GdRh (Pm-3m) | lab-measured | unit cell a = 3.44 Å, 20.3 Å³ per atom
RbAuCl4 (C2/c) | lab-measured | unit cell b = 5.9 Å